Na₂H₃C₃N₃O₄ is an insulator. Its band gap is around 5.06 eV.

For VC0.5, the band gap is zero.

Yttrium palladium borocarbide (YPd₂B₂C) is a metal ($E_g$ = 0 eV).

Chromium gallium carbide (Cr₂GaC) is metallic, so its band gap is 0 eV.

The accepted value for the band gap of copper(II) tetracyanonickelate (CuNi(CN)₄) is 2.7 eV.

Lutetium sesquicarbide (Lu₂C₃) is a metal ($E_g$ = 0 eV).